compound	value (measured) [degrees Celsius]
BaPbO3 (Imma, powder): Temperature above which BaPbO3, on heating, is cubic Pm-3m, reached from room-temperature orthorhombic Imma through an intermediate I4/mcm phase; Imma to I4/mcm is first order and I4/mcm to Pm-3m is tricritical	500